| compound | value [× 10⁻⁴ per GPa], lab-measured |
|---|---|
| BN (F-43m): relative change of the refractive index per GPa of pressure, (1/n) dn/dP (negative: the index falls), from a fit up to 9 GPa | -3.2 |